ZrSnS3 is characterized by a forbidden gap of approximately 1.16 eV.

The accepted value for the forbidden gap of CsSnI2Br is 1.4 eV.

For tin selenide (SnSe), the forbidden gap is approximately 0.9 eV.

For Cs2Sn2Br3I3, the forbidden gap is about 1.56 eV.